The accepted value for the band gap of LiGaS₂ is 4.15 eV.

What is the band gap of CeAl₂Ga₂? It has none, as it is a metal.

Li₂Ga₂GeS₆ exhibits a band gap of 3.51 eV.

The band gap of LuGa₃ is 0 eV, as it is metallic.

The band gap in LiGa0.55In0.45Te2 amounts to around 1.84 eV.

Co₂FeGa is a metal, with no band gap.

Ba₄Ga₄SnSe₁₂ has a 2.16 eV band gap.

AgGaGe₂Se₆ exhibits a band gap of approximately 2.15 eV.

The band gap of Ga0.6In0.4Sb is 0.4 eV.

Al0.8Ga0.2Sb's band gap is around 1.49 eV.